Some typical values of the gap are 1.8 eV for Se (hexagonal), 1.85 eV for AgAlSnSe₄, 2.63 eV for AgGaSiSe₄, 1.45 eV for mercury indium selenide, 2.1 eV for ZnCdSe₂, 2.28 eV for LaS0.254Se0.746F, 1.89 eV for La₄Se₃O₄, 2.0 eV for Sr₂GeSe₄, 1.58 eV for RbAgSe₄ and 2.46 eV for BaZnGeSe₄.